Measured properties

Mg0.46Zn0.54O (P63mc) was studied experimentally, and its band gap equals 4.2 eV.
NdCuTeO (P4/nmm, optical absorption edge, 293 K) was studied experimentally, and its band gap equals 2.26 eV.